Reported measurements

CrSiTe3 (R-3, nanostructure, 10 layers, 10 K): Cr spin moment of a ten-layer CrSiTe3 flake at 10 K in a 3 T out-of-plane field, down from 2.86 muB in the bulk under the same conditions | experimental | value 2.17 muB/Cr
CrSiTe3 (R-3, nanostructure, 3 layers, 10 K): Cr spin moment of a three-layer CrSiTe3 flake at 10 K in a 3 T out-of-plane field, down from 2.86 muB in the bulk; the drop is attributed to a lower Curie temperature, so this is not a ground-state moment | experimental | value 1.89 muB/Cr